Table 6. Forbidden gap of some solids
Material	Eg (eV)
Cu₂CdSiS₄	2.45
TiSiRu₂	0.24